| Material | Forbidden gap (eV) |
|---|---|
| CaFeOS | 1.43 |
| Li2CoSnS4 | 2.42 |
| Y4GaSbS9 | 2.06 |
| Ba3GeTeS4 | 2.5 |